E_g(Sb0.4Bi0.6SeI) = 1.34 eV.

LaSe has no band gap: it is a metal.

Consider Ag₂In₂GeSe₆, which has a band gap of about 1.55 eV.

How wide is the band gap in GeSe? It's 1.16 eV.

What is the band gap of Cu1.93Zn0.98Si1.03Se4? It is about 2.22 eV.

Rb₄Pb(PSe₄)₂ is characterized by a band gap of 2.22 eV.

Take the band gap of HgEuGeSe₄ to be approximately 1.97 eV.

BaCdGeSe₄ is a semiconductor. Its band gap is 1.77 eV.

Ag₂BaSiSe₄ (E_g = 1.83 eV) is a semiconductor.

Cu₂GeSe₃ possesses a band gap of 0.78 eV.